Laboratory data

compound	value (lab-measured) [cm-1/GPa]
MgF2 (P42/mnm, rutile, 300 K): A1g, dnu/dp	6.8
CdAl2S4 (I-4): Linear pressure coefficient dω/dP at zero pressure (quadratic fit) of the highest transverse optical mode, B(TO) at 449 cm-1; positive means it stiffens under hydrostatic compression	9.31
GdCrO3 (Pnma, polycrystal): pressure coefficient of the Ag(4) octahedral rotation Raman mode	1.93
CaTiO3 (Pnma, orthorhombic perovskite, 300 K): Ag mode at 155 cm-1, linear fit 0-25 GPa	1.28
InN (P63mc, film, 295 K): Linear hydrostatic pressure coefficient dω/dP of the E2(high) Raman mode (489 cm-1 at zero pressure) of wurtzite InN at room temperature; positive means the mode stiffens under compression	5.1
BaO2 (I4/mmm, powder, 295 K): Pressure coefficient dω/dP at zero pressure of the A1g Raman mode (O-O stretch, 843 cm-1) of tetragonal BaO2, from a quadratic fit; positive means the mode stiffens under compression	4.9
Al2O3 (R-3c, powder): Pressure slope of the A1g Raman mode at 645.2 cm-1 in corundum; positive means the frequency rises under compression (medium hydrostatic below 10 GPa)	3.481
C2H6O6 (P21/c, powder): Pressure slope dν/dP of the Raman O(acid)···O(water) hydrogen-bond stretching mode at 282 cm-1 in α-oxalic acid dihydrate, from ambient pressure to 2 GPa (phase I); positive means stiffening under compression	22.2
CeSiO4 (I41/amd, powder, zircon, 300 K): SiO4 internal mode nu2 (second table column)	1.2
MgTiO3 (R-3): Pressure slope of the Eg Ti-O stretching Raman mode near 641 cm-1; the frequency rises on compression, data to 27 GPa at room temperature	4.88
La2O3 (P-3m1, powder): Linear pressure coefficient of the high-frequency Eg Raman mode of A-type La2O3 (418 cm-1 at zero pressure); positive means the wavenumber rises with pressure	3.23
CoF2 (P42/mnm, rutile, 300 K): A1g	8.4